Tl4SnSe4 and Rb2Sn4S9 have band gaps of 1.5 and 2.56 eV, respectively. Another example is Rb2Hg3Sn2S8, with a band gap of about 2.4 eV. The valence and conduction bands of Cs2Sb2Sn3S10 are separated by about 2.34 eV. It takes about 2.1 eV to lift an electron across the band gap of CsSnBr2.01Cl0.99. For Nb5GaSn2, the band gap is zero.